Table 6. Band gap of some solids
Material	E_g (eV)
CsCuS₆	2.2
CuGa0.95In0.05S2	2.41